| Compound | E_g (eV) |
|---|---|
| CuI | 3.0 |
| KHfCuSe3 | 1.3 |
| SrCuO2 | 1.42 |
| CuSe2Cl | 1.45 |
| Cu2WO4 | 1.97 |
| LaNi3Cu2 | 0 |